Laboratory data

In the laboratory, Y2BaCuO5 (Pnma, powder, orthorhombic Pnma, Pnma setting, 298 K) shows a unit cell of b = 5.661 Å, c = 7.135 Å.
According to lab measurements, C13H10BrN5O8 (P1, 173 K) has a unit cell of 11.13 Å³ per atom.
According to lab measurements, HfGeO4 (I41/a) has a unit cell of a = 4.862 Å, c = 10.497 Å, 10.34 Å³ per atom.
In the laboratory, LiNiPO4 (Pnma, powder) shows a unit cell of a = 10.033 Å, b = 5.857 Å, c = 4.679 Å.
According to lab measurements, Cs3AlP2 (P21/c) has a unit cell of a = 11.233 Å, b = 8.641 Å, c = 18.986 Å.
In the laboratory, C13H12N2O2 (P-1, 298 K) shows a unit cell of 10.06 Å³ per atom.
In the laboratory, KNaH6C6O7 (P-1) shows a unit cell of 10.74 Å³ per atom.
In the laboratory, BaUPO6F (P21/c, 193 K) shows a unit cell of 14.86 Å³ per atom.